The bandgap is 0 eV for Y3Os8B6, 0 eV for YOs4P12, 2.1 eV for YTaN2O, 2.5 eV for Y4Si3S12, 6.5 eV for YAG and 2.8 eV for YIG (Y3Fe5O12).